Vanadium tetrasulfide (VS4) is a semiconductor whose bandgap is 1.0 eV.

For VH0.5, the bandgap is zero.

The accepted value for the bandgap of barium divanadate is 3.09 eV.

The accepted value for the bandgap of ScV0.1P0.9O4 is around 4.24 eV.